{"formula": "Sb2Se3 (Pnma, powder, 298.15 K)", "source": "measured", "formation enthalpy [kJ/mol]": -127.9}
{"formula": "HgCl (I4/mmm, at 298.15 K)", "source": "measured", "formation enthalpy [kJ/mol]": -133}
{"formula": "ZnSe (F-43m, give or take 0.022, at room temperature, by oxide-melt solution calorimetry)", "source": "measured", "formation enthalpy [kJ/mol]": -170}
{"formula": "PrCd2 (P6/mmm, powder, 298 K)", "source": "measured", "formation enthalpy [kJ/mol]": -138}